KSnAs
Band gap: 0.65 eV

K2Ag2Sn2S6
Band gap: 2.43 eV

KB3P2S10
Band gap: 3.49 eV

K2Sn2S8
Band gap: 2.16 eV